Zn3WN4
Band gap: 4.0 eV

tantalum heminitride (Ta2N)
Band gap: 0 eV

calcium aluminum silicon nitride (CaAlSiN3)
Band gap: 4.91 eV

SrSi2O2N2
Band gap: 5.88 eV

MnC2(SN)2
Band gap: 4.2 eV

LiGe2N3
Band gap: 4.16 eV